Values from experiment

- CF4 (C2/c): unit cell (measured) a = 8.435 Å, b = 4.32 Å, c = 8.48 Å
- BaNa2Al4Si4O16 (Iba2): unit cell (measured) a = 8.507 Å, b = 9.981 Å, c = 16.748 Å, 13.17 Å³ per atom